| Material | Gap (eV) |
|---|---|
| Cu₂HgSnSe₄ | 0.17 |
| Cu0.68Ag0.3InTe2 | 0.9 |